Measured properties

Tl(CuSe)2 (I4/mmm, 298 K) was studied experimentally, and its standard entropy equals 216.2 J/(mol K).

As measured, BiTe (P-3m1, powder, 298 K) is found to have a standard entropy of 106.7 J/(mol K).

Na2U2O7 (P21/c, 298.15 K) was studied experimentally, and its standard entropy equals 275.9 J/(mol K).

As measured, CuBiS2 (Pnma, 298 K) is found to have a standard entropy of 160 J/(mol K).